The band gap of CeSb₂ is 0 eV, as it is metallic. E_g(K₂SbF₂Cl₃) = 4.01 eV. Take the band gap of Ga0.75In0.25Sb to be 0.5 eV. Pb₉Sb₈S₂₁ is characterized by a band gap of around 1.5 eV.